The conduction band of LiNb0.25Ta0.75O3 lies about 4.18 eV above its valence band. The accepted value for the energy gap of KTaN2 is 2.5 eV. How wide is the energy gap in strontium tantalum oxynitride? It's about 2.1 eV. Ta3Al has no energy gap: it is a metal. What is the energy gap of VTa3S6? It has none, as it is a metal. The valence and conduction bands of tantalum trisulphide are separated by 0.14 eV.